Sr2ScO3CuS has a band gap of 3.17 eV. Ba0.6Sr0.4TiO3 is characterized by a band gap of about 3.1 eV. The band gap of Sr3.00N0.92O0.060Sb1.00 is around 1.15 eV. Sr3Ti2O7 is a wide-gap material with a band gap of 3.2 eV.